Laboratory data

formula & method & value [nm] \\
\hline
Ir (Fm-3m, film): Magnetically dead Co thickness per Co layer (both Co/Ir interfaces together; positive means moment is lost) in sputtered [Ir 0.6 nm/Co t/Ir 0.6 nm]x3 multilayers, from the intercept of moment per area against Co thickness t, with the Ir thickness held fixed rather than equal to the Co thickness & experiment & 0.4 \\
Co (Fm-3m, film, (111) face): Thickness at which the easy axis of magnetisation turns from perpendicular (thinner films) to in-plane (thicker films) in predominantly fcc Co(111) films grown at 300 K on Pt(111), measured in ultrahigh vacuum; includes the effect of the Pt interface & experiment & 1 \\
LiTaO3 (R3c): Wavelength of the optical absorption assigned to exciting an electron from the valence band up to the empty Fe3+ dopant level in Fe-doped congruent LiTaO3 (up to 0.08 wt% Fe); a vertical optical transition whose strength grows linearly with Fe3+ content & experiment & 310 \\
LaGaO3 (R-3c, powder): Peak wavelength of the excitation band assigned to the 4A2 to 4T1 transition of trace Mn4+ (about 0.001%) on the Ga site in rhombohedral LaGaO3, above the 420 K transition; an internal d-d transition of the dopant, not the band gap (366 nm in the orthorhombic phase) & experiment & 376 \\
Hf5Ge3 (P63/mcm, polycrystal): Distance from the mixed Hf/V 4d site (14.2% V, averaged over Hf and V) to its six Ge neighbours in Hf5Ge3 with a nominal 3 at.% V, where V replaces Hf rather than Ge & experiment & 0.279 \\
Zn2GeO4 (R-3, nanostructure, 4 K): Peak wavelength at 4 K of the broad UV photoluminescence band (above-gap excitation, 250-260 nm) that the authors assign, with the help of DFT, to electrons in oxygen-vacancy donor levels recombining with valence-band holes; an optical transition, not a formation energy, and the O site is not resolved & experiment & 360 \\
C (R-3m, powder, along c): Interlayer spacing d002 of graphite with 0.54 at.% substitutional boron (ideal pure graphite 0.3354 nm; the less well graphitised undoped control 0.33647 nm) & experiment & 0.33553 \\
CaS (Fm-3m, powder, 15 K): Peak wavelength of the delayed blue photoluminescence band (6 ms decay) that the authors attribute to sulfur vacancies in undoped CaS, recorded 0.5 ms after 266 nm excitation at 15 K; the prompt band lies at 420 nm & experiment & 400 \\
CaO (Fm-3m, film): Out-of-plane (222) plane spacing (cubic a divided by sqrt 12) of a rock-salt film with 72% of the Ca replaced by Mg; it shrinks from the database value of 0.1389 nm for pure CaO & experiment & 0.128 \\
KI (Fm-3m, 80 K): Peak wavelength of the C absorption band of Pb2+ centres in Pb2+-doped KI single crystals at 80 K & experiment & 273.1 \\
LiNbO3 (R3c): Wavelength of the UV absorption edge (where absorption reaches 20 cm-1) of Li-enriched LiNb0.30Ta0.70O3 (70% of Nb replaced by Ta, about 49.5 mol% Li2O) & experiment & 303 \\
P2W (C2/m, Cmc21 setting): Lattice constant a of the orthorhombic Cmc21 polymorph (beta-WP2), the alternative to monoclinic C2/m alpha-WP2; absolute value in the standard Cmc21 setting, not a difference & experiment & 0.3164 \\
CaF2 (Fm-3m, 295 K): Wavelength of the centre of the lowest 4f-to-5d absorption band that trivalent Ce (Ce3+ on the Ca site, 0.01 mol%) adds to CaF2 at room temperature; a transition within the dopant, inside the host gap, not the host band gap & experiment & 304 \\
GdNbO4 (C2/c, 295 K): Wavelength of the red emission line (5D0 to 7F2) that appears when Eu3+ replaces 5% of the Gd in GdNbO4, at room temperature; a transition between the dopant's own 4f levels, not the host's band gap & experiment & 612 \\
ZnO (P63mc, nanostructure): Wavelength of the near-edge ultraviolet absorbance maximum of ZnO nanoparticles doped with 1.0 mol% W, unshifted from that of undoped ZnO (also 367 nm) & experiment & 367 \\
Al2O3 (C2/m, powder): Wavelength of the lower-energy R luminescence line (internal 2E to 4A2 d-d transition, not a band gap) of trace Cr3+ on the octahedral Al site of theta-Al2O3 & experiment & 686.7 \\
ZrCu (Pm-3m): Lattice constant a at room temperature of the monoclinic Cm martensite (16-atom cell, unique axis b) formed from CsCl-type CuZr (a = 0.3262 nm) & experiment & 0.63374 \\
Ta (Im-3m, nanostructure): Cubic lattice constant a of face-centred cubic tantalum, seen as small grains in bcc Ta deformed in tension to fracture; the value for the fcc phase itself, not a difference from bcc Ta & experiment & 0.43 \\
BaZrO3 (Pm-3m, powder, 295 K): Wavelength of the optical absorption shoulder that appears on the long-wavelength side of the band edge when BaZrO3 is doped with a nominal 0.5 mol% Ce (absent in the undoped powder annealed alike) & experiment & 300 \\
InSb (F-43m): Spread in position, perpendicular to the bond, of the first-neighbour Sb atoms around a Ga atom in InSb with 0.5% of In replaced by Ga (a width, not a net shift; the spread along the bond was fixed at 0.005 nm from XAFS) & experiment & 0.036 \\
KBr (Fm-3m): Wavelength of the Tl+ A absorption band (the lowest Tl+ 6s2 to 6s6p transition, inside the host gap) in KBr with 0.0125 mol% Tl on K sites; approximate peak position & experiment & 258 \\
TaGaO4 (P2/c, powder): Wavelength of the Cr3+ d-d emission peak, below the host gap, in GaTaO4 with 0.08 Cr per formula unit (Cr mainly on the Ga site rather than the Ta site) & experiment & 840.44 \\
NbRu (P4/mmm, 1173 K): Lattice constant a of the cubic CsCl-type (beta) phase of NbRu at 900 °C, just above its transition from the tetragonal phase & experiment & 0.3176 \\
Si3N4 (P63/m, powder, 15 K): Peak wavelength at 15 K of the broad blue photoluminescence assigned to transitions between in-gap levels created by nitrogen vacancies in lightly Al/O-doped beta-Si3N4; the N site is not resolved & experiment & 460 \\